Bandgap
- AgNb0.35Ta0.65O3: 3.0 eV
- Ag2SrGeS4: 1.73 eV
- AgIn5S8: 1.8 eV
- FeAgO2: 1.82 eV